The gap is 0 eV for Sc3Rh, 2.2 eV for ZnRh2O4, 0 eV for B4NdRh4 and 0 eV for CeRh2Si2.